Gap
- LuN: 1.6 eV
- MgNb2O6: 4.2 eV
- CaMg2N2: 3.2 eV
- HgMg3: 0 eV
- MgTi2O5: 3.6 eV
- Mg3Sb2: 0.82 eV
- Mg2NiH4: 1.68 eV
- MgBr2: 8.2 eV
- Sr2MgWO6: 3.6 eV
- YMg2Cu9: 0 eV